Some typical values of the gap are 0 eV for La3Ru8B6 and 0 eV for CePt3B.